Measured properties

compound	formation enthalpy (measured) [kJ/mol]
HfNi (Cmcm, by direct synthesis calorimetry)	-96.7
MgPt (P213, give or take 0.022, at 298 K, by solution calorimetry)	-157
Fe4N (Pm-3m, powder, 298 K)	-12
Na2MoO4 (Fd-3m, 298 K)	-1469